Reported measurements

compound	linear thermal expansion coefficient (experimental) [10⁻⁶/K]
BeAl2O4 (Pnma, along b, 298 to 963 K)	8.3
HfSiO4 (I41/amd, along c, 298 to 1073 K)	6.1
WB2 (P63/mmc, powder, in the basal plane, 300 K)	3.6
CaCO3 (Pnma, powder, along b, 298 to 750 K)	9.8
ZnS (P63mc, along c, 300 K)	4.59
Ga2O3 (R-3c, film, along c, 273 K)	8.338
MgSiO3 (Pbca, powder, along b, 293 to 1094 K)	8
NiSO4(H2O) (C2/c, monoclinic kieserite type (alpha), 293 K)	11.8
B4C (R-3m, ceramic, rhombohedral boron carbide, 298 to 1273 K)	6
YAl2.997Cr0.003B4O12 (R32, doped, huntite, 300 to 1073 K)	6.45
PdSn4 (Ccce, along c, 298 K)	12.81
CaSO4 (Cmcm, powder, along a, 295 K)	8
CsSnBr3 (Pm-3m, powder, 300 to 420 K)	35
Al1.996Fe0.004SiO5 (Pnnm, along a, 300 to 1273 K)	13
ZrSiO4 (I41/amd, along c, 293 to 793 K)	5.4
Cs3Na(MoO4)2 (P-3m1, powder, in the basal plane, 298 to 723 K)	31
C4H9NO3 (P212121, 323 to 403 K)	30.3
NbB2 (P6/mmm, polycrystal, in the basal plane, 298 to 1023 K)	5.51
PdSn4 (Aea2, 298 K)	18
Nb2AsC (P63/mmc, powder, in the basal plane, 298 to 1073 K)	2.9
Nb2AlC (P63/mmc, powder, in the basal plane, 298 to 1073 K)	8.8
LaInO3 (Pnma, polycrystal, 300 to 1100 K)	8.4
BP (F-43m, 300 K)	2.94
YTaO4 (C2/c, polycrystal, 298 to 1673 K)	10